Zn0.07Cd0.93S is known to have a band gap of about 2.5 eV.

Take the band gap of Eu(CdP)2 to be around 1.23 eV.

CdTiO3's band gap is 2.8 eV.

The conduction band of Cd0.37Zn0.63Se lies about 2.23 eV above its valence band.

Cd0.9432Zn0.0568Te has a 1.55 eV band gap.

How wide is the band gap in Cd2NF? It's about 2.48 eV.

BaCdGeSe4 is a semiconductor. Its band gap is approximately 1.77 eV.

Ca2Sb2O2S3 (Eg = 2.36 eV) is a semiconductor.

Ca5Al2Sb6 is characterized by a band gap of 0.5 eV.

The accepted value for the band gap of Ca2SnS4 is about 2.32 eV.